Laboratory data

compound, source, value [pm]
Ba(FeAs)2 (I4/mmm): Ba-P distance in BaFe2As2 with 29% of the As replaced by P (the Ba-As distance in the undoped crystal is 338.64 pm), measured, 344
"Fe2O3 (R-3c, surface, (012) face, alpha, corundum structure): height offset of topmost-layer Fe from the plane of its equatorial O atoms, (1x1) termination (about 21 pm in the bulk-truncated slab)", measured, 3
"K3BP2 (C2/c): B-As bond length in the linear [As-B-As]3- anion when all P is replaced by As (x = 1, K3BAs2); longer than the B-P bond of 176.7 pm in K3BP2", measured, 186.8
"RuN2 (Pnnm): Lattice constant c (Pnnm) at a pressure of 43 GPa, down from 270.7 pm at ambient pressure", measured, 258.5